With a band gap of approximately 0.6 eV, SnSe0.8Te0.2 is a semiconductor.

How wide is the band gap in tin(II) telluride? It's 0.18 eV.

The band gap of Sc₆NiTe₂ is 0 eV, as it is metallic.

Pr₂TeO₂ is a semiconductor whose band gap is 2.6 eV.